Experimental results

## Mg0.976Sn0.024 (P63/mmc)
Measured results
unit cell: a = 3.208 Å, c = 5.216 Å

## C8H6BrIN2O3 (P-1, 293 K)
Measured results
unit cell: 13.09 Å³ per atom

## C30H15IN9 (P1, 293 K)
Measured results
unit cell: 12.48 Å³ per atom

## Fe6P4H17O27 (C2/c)
Measured results
unit cell: 9.40 Å³ per atom

## Li2Ni2Mo3O12 (Pnma, ceramic, Pmcn setting)
Measured results
unit cell: a = 10.412 Å, b = 17.496 Å, c = 5.078 Å

## SnBi1.6Sb0.4Te4 (R-3m)
Measured results
unit cell: a = 4.385 Å, c = 41.603 Å

## GaC4PH9Cl5 (P21/c, 153 K)
Measured results
unit cell: 15.47 Å³ per atom

## SrTiCu4P4O17 (P4212, powder, tetragonal square-cupola structure, 300 K)
Measured results
unit cell: a = 9.517 Å, c = 7.009 Å